The accepted value for the band gap of Mg3Sb1.2Bi0.8 is about 0.24 eV. The band gap of BiNa is 0 eV, as it is metallic. BiPO4 (P21/c)'s band gap is about 3.85 eV. Cs3Sb1.86Bi0.14Cl9 has a band gap of 2.88 eV. The band gap is 1.4 eV in Ba2BiInSe5, against 0.25 eV in Bi2TeSe2.